When C11H8NO4 (P-1, 293 K) is measured, the unit cell is 9.88 Å³ per atom. Researchers measured CuIn0.1Ga0.9S1.8Se0.2 (I-42d) and found that its unit cell is a = 5.41 Å, c = 10.51 Å. When CsAsH6C2Se2 (C2/c, 292 K) is measured, the unit cell is 18.13 Å³ per atom. When Fe5Si3 (P63/mcm) is measured, the unit cell is a = 6.742 Å, c = 4.708 Å, 11.58 Å³ per atom. Researchers measured CuFe0.667Cr0.333O2 (R-3m, 3-layer polytype) and found that its unit cell is a = 3.016 Å. When BaAu0.94In3.06 (I4/mmm) is measured, the unit cell is a = 4.811 Å, c = 11.98 Å. When LiFeAsHO5 (P-1, 120 K) is measured, the unit cell is 10.33 Å³ per atom. When MoF6 (Im-3m, 266 K) is measured, the unit cell is a = 6.221 Å. When Yb3SiO (Pnma) is measured, the unit cell is a = 6.684 Å, b = 9.481 Å, c = 6.693 Å, 21.21 Å³ per atom. Researchers measured Ag (Fm-3m) and found that its unit cell is a = 4.071 Å, 16.87 Å³ per atom. When TmNiO3 (P21/c) is measured, the unit cell is 10.44 Å³ per atom. Researchers measured Ag2CuPS4 (Pmn21, 293 K) and found that its unit cell is a = 7.667 Å, b = 6.606 Å, c = 6.317 Å. When LaCo13 (Fm-3c) is measured, the unit cell is a = 11.33 Å, 12.99 Å³ per atom. Researchers measured AlCuCCl4O (P-1, 298 K) and found that its unit cell is a = 6.875 Å, b = 7.009 Å, c = 8.736 Å. When HoMn2Ge2 (I4/mmm, polycrystal, 300 K) is measured, the unit cell is a = 3.977 Å, c = 10.848 Å. Researchers measured Ca2SiO4 (P21/c, powder) and found that its unit cell is a = 5.505 Å, b = 6.752 Å. Researchers measured ZrMn6Ge5Ga1 (P6/mmm, powder) and found that its unit cell is a = 5.15 Å, c = 8.159 Å. When NdB7ClO18 (P21/c, 100 K) is measured, the unit cell is 12.55 Å³ per atom. Researchers measured Cs2Te (Pnma) and found that its unit cell is a = 9.512 Å, b = 5.838 Å, c = 11.748 Å. Researchers measured RbH4CN3 (Pnma, 10 K) and found that its unit cell is a = 6.937 Å, b = 7.001 Å, c = 7.509 Å, 10.13 Å³ per atom. Researchers measured Mg3V2Si3O12 (Ia-3d) and found that its unit cell is a = 11.68 Å, 9.96 Å³ per atom. Researchers measured Pb3Au (I-42m) and found that its unit cell is a = 11.959 Å, c = 5.877 Å, 26.27 Å³ per atom. When C27H20OSe2 (P-1, 298 K) is measured, the unit cell is 11.08 Å³ per atom. Researchers measured CuGa0.4Al0.6O2 (Pna21) and found that its unit cell is a = 5.388 Å, b = 6.533 Å, c = 5.223 Å.